Naphthalene exhibits a forbidden gap of about 5.0 eV. The conduction band of C₄H₄N₆O₅ lies approximately 2.45 eV above its valence band. SrGeOS₂ is known to have a forbidden gap of about 3.9 eV. Zn0.9Ge0.9Ga0.2N2 is a wide-gap material. Its forbidden gap is 3.05 eV.